YbAlO3 is characterized by a bandgap of 5.0 eV. Yb3In3Ge2Au is a metal (Eg = 0 eV). For Yb2Ni12P7, the bandgap is zero. Yb2S3 is characterized by a bandgap of 2.38 eV.